The band gap in Ba3Zr2S7 amounts to about 1.28 eV. KBiS2 (alloy) and nickel gallium sulfide (NiGa2S4) have band gaps of 1.23 and 1.5 eV, respectively. It takes 2.31 eV to lift an electron across the band gap of Ba8Sn4S15.